| Compound | Band-gap energy (eV) |
|---|---|
| MgCu2O3 | 1.0 |
| DyOBr | 5.41 |
| magnesium dititanate | 3.6 |
| CoTeO4 | 2.42 |
| lead magnesium niobate (Pb3MgNb2O9) | 3.41 |
| lithium cobalt(II) phosphate (LiCoPO4) | 4.6 |